Li0.6Ag0.4GaS2 has a wider band gap (3.4 eV) than Ag8SnSe6 (0.82 eV).

It takes about 0.16 eV to lift an electron across the band gap of magnesium silver antimonide (MgAgSb).

The band gap in silver aluminum telluride (AgAlTe2) amounts to around 2.27 eV.